C14H10
Band gap: 3.9 eV

YRu2B2C
Band gap: 0 eV